What is the bandgap of Fe₃Sc₂Si₅? It has none, as it is a metal. Cu2.06Zn1.02Ge0.57Si0.41Se4 is a semiconductor. Its bandgap is approximately 1.54 eV. For Cu1.95Zn1.00Ge0.37Si0.64Se4, the bandgap is 1.78 eV. What is the bandgap of HfSiS? It has none, as it is a metal. The bandgap of IrSi₃As₃ is around 1.2 eV. UPd₂Si₂ is a metallic conductor, and has no bandgap.